Measured properties

[experimental] Bi2Te2Se (R-3m, 295 K): Room-temperature frequency of the lower out-of-plane Raman mode, A1g(1), with all Se replaced by S (x = 1, nominal Bi2Te2S). It is unchanged from 62.0 cm-1 in unsubstituted Bi2Te2Se in the same work; the value is the frequency itself, not the shift: value = 62 cm-1
[experimental] RuO2 (P42/mnm, nanostructure): Position (not a shift) of the extra Raman band that appears when about 1/6 of the Ru in rutile RuO2 is replaced by W (nominal Ru:W = 5:1); it lies above the weakened rutile B2g mode at 706 cm-1 and is attributed to W-O-Ru bridges: value = 771 cm-1
[experimental] Ga2O3 (R-3c, film): Frequency of the upper A2u infrared TO phonon of corundum Ga2O3 with 54% of Ga replaced by Al; up from 547.1 cm-1 with no Al, towards 582.4 cm-1 in Al2O3. Printed as 571.(3); the uncertain last digit is left off: value = 571 cm-1
[experimental] SiO2 (P3221, 293 K): Frequency of the highest mixed Si-O-Ge Raman line, absent from both pure oxides, in alpha-quartz-type Si1-xGexO2 with 93.3% of Si replaced by Ge (x = 0.933): value = 1024.5 cm-1
[experimental] MgCO3 (R-3c): Shift of the Raman-active carbonate symmetric stretch (nu1, A1g) of magnesite between ambient pressure and a pressure of 5.58 GPa, not biaxial strain; positive means the frequency rises on compression: value = 18 cm-1
[experimental] GaAs (P63mc, nanostructure): A1(TO) phonon frequency of a wurtzite GaAs nanowire at the largest uniaxial compression along c (compressive end of a c-axis strain range quoted as ±2%, basal plane expanding; not biaxial in-plane strain), up from 265.5 cm-1 unstrained. Room temperature: value = 272.2 cm-1
[experimental] BaTiO3 (Amm2, film, 295 K): Room-temperature frequency of the A1(2TO) mode in a (001) BaTiO3/SrTiO3 superlattice with equally thick layers and a period of 64 Å (about 8 Ba then 8 Sr planes); it is down from 278 cm-1 at a period of 136 Å: value = 249 cm-1
[experimental] TaAs (I41md, 295 K): Approximate rise of the zone-centre A1 Raman mode frequency when all Ta is replaced by Nb (x = 1, NbAs minus TaAs; positive is stiffening), at room temperature: value = 16 cm-1
[experimental] ZrN (Fm-3m): Frequency of the upper (longitudinal) acoustic peak in the density-of-states-like Raman spectrum of ZrN compressed to 9.4 GPa, up from 232 cm-1 at 0.2 GPa (no pressure medium): value = 243 cm-1
[experimental] ZrN (Fm-3m): Frequency of the longitudinal acoustic band's Raman peak (phonon density-of-states maximum) under a pressure of 9.4 GPa, up from 232 cm-1 at 0.2 GPa: value = 243 cm-1
[experimental] AlN (P63mc, film): Frequency of the GaN-like E2(high) Raman mode in wurtzite AlN with 77% of the Al replaced by Ga; it lies below the AlN-like E2(high) mode and falls as Ga increases: value = 575 cm-1
[experimental] La4Ti3O12 (R-3, powder, 20 K): Energy of the Mn4+ 2Eg level above its 4A2g ground state (zero-phonon emission line), tentatively assigned to Mn on the strongly distorted, non-centrosymmetric Ti(2) site of La4Ti3O12, with 0.067% of Ti replaced by Mn, at 20 K: value = 13498 cm-1